For Ir2Sc, the forbidden gap is zero.

The forbidden gap of ScPO4 is 7.2 eV.

The forbidden gap of PdAuScAl is 0 eV, as it is metallic.

Sc2O3 is an insulator. Its forbidden gap is 6.0 eV.

Another example is ScNb(PbO3)2, with a forbidden gap of around 3.2 eV.

For ScV0.5P0.5O4, Eg = 3.46 eV.

For PrScO3, the forbidden gap is approximately 4.74 eV.

PtSc is a metallic conductor, and has no forbidden gap.

Rb3Sb2Br9 is a semiconductor whose forbidden gap is around 2.48 eV.

The forbidden gap in Ca5Ga2Sb6 amounts to around 0.43 eV.